The band-gap energy is 1.15 eV for Sr3.00N0.92O0.060Sb1.00, 5.5 eV for lutetium oxide (Lu₂O₃), 3.12 eV for AgIn(WO₄)₂ and 0.42 eV for sodium iridate.